[experimental] ZnF2 (P42/mnm): elastic constant C33 = 192.2 GPa
[experimental] Mn3Ge (P63/mmc, hexagonal): elastic constant C33 = 203 GPa
[experimental] CuCrO2 (R-3m): elastic constant C33 = 470 GPa
[experimental] Hf (P63/mmc, 300 K): elastic constant C33 = 196.9 GPa
[experimental] WSi2 (I4/mmm): elastic constant C33 = 552.3 GPa
[experimental] BaTiO3 (P4mm): elastic constant C33 = 151 GPa
[experimental] ZnSb (Pbca, 300 K): elastic constant C33 = 93.6 GPa
[experimental] Al0.68Sc0.32N (P63mc): elastic constant C33 = 230 GPa